Going from CaZn2N2 to BeGeN2, the band gap rises from 1.9 eV to 4.9 eV.